The accepted value for the band gap of AgAl0.2Ga0.8O2 is approximately 2.31 eV.

Consider In0.4Ga1.6HgSe4, which has a band gap of around 1.99 eV.

Manganese gallium selenide is a semiconductor. Its band gap is 2.5 eV.

Going from RuGa2 to thallium gallium disulfide, the band gap rises from 0.42 eV to 2.45 eV.

Na2Ga2SnS6 has a 2.29 eV band gap.